Consider CsPbBr2.7Cl0.3, which has a band gap of 2.36 eV. Take the band gap of Cs4GeP4S12 to be 3.1 eV.